NiTa2
Gap: 0 eV

LiTaO3
Gap: 4.7 eV

NaTaO3
Gap: 4.0 eV

MgTa2O6
Gap: 4.28 eV

Ta3PbS6
Gap: 0 eV

Sr5Ta4O15
Gap: 4.75 eV